EuIr2 is a metallic conductor, and has no bandgap.

It takes around 1.1 eV to lift an electron across the bandgap of EuGa2Te4.

Another example is Eu(CdSb)2, with a bandgap of around 0.52 eV.

KEuPSe4 possesses a bandgap of 1.88 eV.